compound	value (experimental) [GPa]
EuNiO3 (Pnma, powder, distorted perovskite): insulator to metal, from earlier resistance data	6
GaSe (R3m): Approximate pressure at which the transition from layered GaSe to the rocksalt phase is complete on compression at room temperature: the layered diffraction peaks and the A1(TO) Raman mode of gamma (R3m) GaSe vanish (a transition pressure, not an enthalpy)	25
Fe3P (I-4): Quasi-hydrostatic pressure (not uniaxial stress) at which the fall of the Fe K-beta' satellite intensity, a measure of the local Fe spin moment, abruptly changes slope; assigned to a high-spin to low-spin transition	18.3
TiSe2 (P-3m1, beta phase to 1T undistorted phase): critical pressure above which CDW superlattice reflections vanish	5.1
P (R-3m, A7 rhombohedral to pseudo simple-cubic (p-sc), 300 K): onset of A7 to p-sc transformation on compression	10.5
Na2S (Fm-3m, powder, 295 K): Approximate pressure at which cubic antifluorite Na2S transforms, on compression at room temperature, to the orthorhombic anticotunnite (PbCl2-type, Pnma) structure	7
AlH3 (R-3c, powder): Resistance of the cell volume to hydrostatic pressure, K0 = -V dP/dV at zero pressure (positive: volume shrinks), approximate value from a Birch-Murnaghan fit up to 7 GPa	40
FeSe (Cmme, powder, 16 K): Approximate pressure at which the layered orthorhombic phase starts to transform to the denser, octahedrally coordinated NiAs-derived phase on compression at 16 K	9
Al2Au (Fm-3m): Approximate pressure at which compressed cubic (fluorite) AuAl2 shows signs of a phase transition in its electrical resistance; synchrotron diffraction confirms a change to an orthorhombic phase	12
MgTiO3 (R-3): Polyhedral bulk modulus of the TiO6 octahedron, -V dP/dV of its own volume, from compression to at most 10 GPa; positive means the octahedron shrinks under pressure	245
Ba(FeAs)2 (I4/mmm, powder, 300 K): Hydrostatic pressure of the first-order transition of BaFe2As2 from the tetragonal to the collapsed tetragonal phase (both I4/mmm) at 300 K, as the midpoint of the hysteresis loop; the collapsed phase is the stable one above it	26
LaCrGe3 (P63/mmc): onset of field-induced first-order metamagnetic transitions to FM1 and FM2, marking loss of zero-field ferromagnetism	2.1
LaCrO3 (Pnma, powder, orthorhombic perovskite): orthorhombic Pnma to rhombohedral R-3c, on compression	4.5
MgTi2O5 (Cmcm): Polyhedral bulk modulus -V(dP/dV) of the M1 octahedron (about half Mg, half Ti) in a cation-disordered crystal, from its shrinkage under hydrostatic pressure up to 7.51 GPa	214
MnPSe3 (R-3): Applied pressure (compression positive) above which Raman peaks of MnPSe3, which shift to higher frequency on compression, merge and change in intensity, suggesting a structural distortion ahead of the spin crossover	13
La2Zr2O7 (Fd-3m, powder): Compression of the pyrochlore cell below 5.5 GPa at room temperature: zero-pressure bulk modulus B0 of a second-order Birch-Murnaghan fit to volume against pressure (B0' fixed at 4, V0 = 1255.3(3) Å3 per cell); uncertainty 3 GPa	168